Table 9. Band gap of some solids
Material	$E_g$ (eV)
BiGdO₃	2.25
Bi₂O₃ (α)	2.85
MgTiO₃	3.7
Be0.6Zn0.4O	5.01
Lu0.5Nd0.5VO4	3.65
Pb0.4Ca0.3Sr0.3MoO4	3.4
GdNbO₄	4.93
AgIO₄	1.69
Na₂CaV₄O₁₂	2.92
U₃F₁₂(H₂O)	3.8